What is the bandgap of NaNO2? It is about 3.14 eV.

Na2In2GeS6 is known to have a bandgap of 3.17 eV.

How wide is the bandgap in NaK3Sn3Se8? It's around 2.2 eV.

For NaInO2, E_g = 3.9 eV.

For NaSbS2, E_g = 1.73 eV.

The valence and conduction bands of NaBiO3 are separated by approximately 2.6 eV.